Bandgap
- trivanadium pentoxide (V3O5): 0.62 eV
- V2Zn3O8: 2.96 eV
- Pb2V3Se5O18: 3.14 eV
- Zn3Pb3TeV2O14: 3.68 eV
- barium pyrovanadate: 3.09 eV
- V5Al8: 0 eV
- calcium pyrovanadate (Ca2V2O7): 2.67 eV
- vanadium metal: 0 eV
- ScV0.5P0.5O4: 3.46 eV
- ErV2BiO8: 2.63 eV